Tin(II) selenide has a band gap of around 0.9 eV. The conduction band of K2Ag2SnS4 lies approximately 2.66 eV above its valence band. Ce3Sn7 is a metal (Eg = 0 eV). Consider SrSn0.8Al0.2O3, which has a band gap of approximately 4.0 eV.